| Material | Band gap (eV) |
|---|---|
| Na0.2K0.8AsSe2 | 2.07 |
| NaAlSi | 0 |